DyMo6S8 is a metal (E_g = 0 eV).

Bi0.6Dy0.4VO4 is a semiconductor whose band gap is 2.62 eV.

CdDy2S4 is characterized by a band gap of 2.5 eV.

The valence and conduction bands of DyV2BiO8 are separated by 2.66 eV.

DyNiSb and DyVO4 have band gaps of 0.13 and 3.72 eV, respectively.

With a band gap of 4.52 eV, Ba2DySbO6 is a wide-gap material.

DyOCl possesses a band gap of approximately 5.72 eV.

CsDyZnS3 (E_g = 3.84 eV) is a wide-gap material.

Dy2O3 is a wide-gap material. Its band gap is about 5.0 eV.